PrNi (Cmcm, powder) | experimental | formation enthalpy -56.19 kJ/mol
MnBi (P63/mmc) | experimental | formation enthalpy -19.7 kJ/mol
Na2CO3 (C2/m, 298 K) | experimental | formation enthalpy -1129 kJ/mol
Th3N4 (R-3m, 298.15 K) | experimental | formation enthalpy -1315 kJ/mol